The accepted value for the band gap of Er3GaS6 is 3.08 eV.

What is the band gap of ErV2BiO8? It is approximately 2.63 eV.

Er is a metallic conductor, and has no band gap.

How wide is the band gap in DyVO4? It's around 3.72 eV.